It takes 1.22 eV to lift an electron across the bandgap of Sn2SbSe2I3.

What is the bandgap of Ag8SnSe6? It is 0.82 eV.

Another example is SnSe0.87S0.1I0.03, with a bandgap of 0.93 eV.

Another example is Cu2ZnSn0.1Ge0.9S4, with a bandgap of 2.2 eV.

The conduction band of Cs2SnI5.28Cl0.72 lies 1.38 eV above its valence band.

The bandgap in Na2BaSnS4 amounts to 3.27 eV.

The bandgap of SrNiSn3 is 0 eV, as it is metallic.

The conduction band of Ti(SnO2)2 lies 1.5 eV above its valence band.

Cs2Sn2IBr5 is a semiconductor with a bandgap of about 1.71 eV.

What is the bandgap of ditin trisulfide (Sn2S3)? It is 1.1 eV.